NdNiO3 ($E_g$ = 0.2 eV) is a narrow-gap material.

NdOs4As12 has a band gap of 0 eV. It is a metal.

Nd2SO2 is characterized by a band gap of about 4.28 eV.

NdZnAsO has a 1.9 eV band gap.

It takes around 3.65 eV to lift an electron across the band gap of Li2Nd2Ti3O10.

For ZrNb6, the band gap is zero.